Table 7. Gap of some solids
Material	E_g (eV)
Er3GaS6	3.08
ZnGa6Pb5S15	2.32
UNi2Ga	0
GaSe0.7Te0.3	1.79